What is the gap of Sr₂Mg(BO₃)₂? It is 7.21 eV.

The accepted value for the gap of SrBi₂O₆ is about 1.93 eV.